Reported measurements

Li2O4SiSr (P3121, from absorption less the Stokes shift) was studied experimentally, and its Eu2+ emission energy equals 2.2 eV.